Laboratory data

[experimental] Ba2CdS3 (Pnma): unit cell = a = 8.915 Å, b = 4.336 Å, c = 17.244 Å, 27.77 Å³ per atom
[experimental] P2O5 (Pnma): unit cell = a = 9.23 Å, b = 4.94 Å, c = 7.18 Å, 11.69 Å³ per atom
[experimental] LiWCl6 (R3, 293 K): unit cell = a = 12.457 Å, c = 17.308 Å, 24.23 Å³ per atom
[experimental] HfGa2Co (I4mm): unit cell = a = 12.224 Å, c = 8.12 Å, 15.17 Å³ per atom